Laboratory data

| composition | Debye temperature [K], lab-measured |
|---|---|
| SrMoO3 (Pm-3m, polycrystal, 89% dense, elastic) | 510 |